For Ta₃Pd₃Te₁₄, the bandgap is zero. Ta₂PdSe₆ has no bandgap: it is a metal. Ag₂Ta₄O₁₁ (Eg = 3.9 eV) is a wide-gap material. For tantalum triselenide, the bandgap is zero.